Measurements on Nb1.014Cr1.986 (Fd-3m) yield a unit cell of a = 6.995 Å.

By experiment, one obtains for Co2.97Zn1.01N0.95O0.07 (Pm-3m, film) a unit cell of a = 3.752 Å.

By experiment, one obtains for H3CO3 (P21/c) a unit cell of 8.76 Å³ per atom.

Measurements on TmIn3 (Pm-3m) yield a unit cell of a = 4.549 Å, 23.53 Å³ per atom.

Measurements on Ba2NiWO6 (Fm-3m) yield a unit cell of a = 8.066 Å.

By experiment, one obtains for BHO2 (Pnma) a unit cell of a = 9.703 Å, b = 6.13 Å, c = 8.019 Å, 9.94 Å³ per atom.

By experiment, one obtains for LiNbO3 (R3c) a unit cell of a = 5.138 Å, c = 13.848 Å, 10.55 Å³ per atom.

By experiment, one obtains for LiAlSi2O6 (C2/c, monoclinic pyroxene (alpha-spodumene), I2/a setting, 294 K) a unit cell of a = 5.22 Å, b = 8.395 Å, c = 9.099 Å.